TlSbP2Se6 is known to have a bandgap of 1.68 eV. Cu2CdGeS1.6Se2.4 is characterized by a bandgap of 1.61 eV. Another example is SnS0.4Se1.6, with a bandgap of approximately 1.41 eV. SrGeOSe2 has a 3.16 eV bandgap. The accepted value for the bandgap of KGaGeSe4 is approximately 2.32 eV. $E_g$(Li2CdSnSe4) = 2.2 eV. How wide is the bandgap in Zn5CdSe6? It's around 2.43 eV. The valence and conduction bands of GaV4Se8 are separated by 0.17 eV. Na0.35K0.65AsSe2 has a bandgap of 2.01 eV. The accepted value for the bandgap of Cu7GeSe5I is around 1.37 eV.